{"formula": "Mg2.5Ni11.5P7 (P-6)", "source": "measured", "unit cell": "c = 3.557 Å"}